The bandgap in SnBr2 amounts to about 3.4 eV. For Sn3Sb2, the bandgap is zero. U3Au3Sn4 is a metal ($E_g$ = 0 eV). With a bandgap of about 0.94 eV, Cu2CdSnSe4 is a semiconductor. The bandgap in Cs2Ag2SnS4 amounts to 2.72 eV. K3AgSn3Se8 ($E_g$ = 1.8 eV) is a semiconductor.